| Compound | E_g (eV) |
|---|---|
| MgF₂ | 12.2 |
| SmSF | 2.53 |
| Ba₅(BO₃)₃F | 5.3 |
| CF0.5 | 2.2 |
| AgF₂ | 2.2 |
| CdF₂ | 8.0 |
| KPb₂C₂O₆F | 3.9 |
| AlF₃ | 11.0 |
| CaF₂ | 12.0 |
| SbF₃ | 4.3 |